Eg(Li₂EuGeS₄) = 2.54 eV. The forbidden gap of LiVCuO₄ is 2.15 eV. LiAlB₁₄ has a forbidden gap of around 1.82 eV. Eg(Li₂O₂) = 3.0 eV.